TmNiSb (E_g = 0.26 eV) is a narrow-gap material.

Take the gap of Tm2O3 to be approximately 5.4 eV.

TmTe is known to have a gap of about 0.3 eV.

TmNi2B2C is a metal (E_g = 0 eV).

Take the gap of CeTmS3 to be 1.3 eV.

Lu0.5Tm0.5VO4 is a wide-gap material. Its gap is about 3.66 eV.

The conduction band of SrTmCuS3 lies 2.57 eV above its valence band.

How wide is the gap in Tm2S3? It's 2.43 eV.

TmSbPd is characterized by a gap of 0.09 eV.

TmMo6S8 is a metal (E_g = 0 eV).